Experimental results

| composition | value [at.% Pt], lab-measured |
|---|---|
| Nb (Im-3m, 1423 K): Approximate equilibrium solubility limit of Pt in bcc Nb at 1150 °C (the most Pt that the solid solution holds before a second phase forms) | 5 |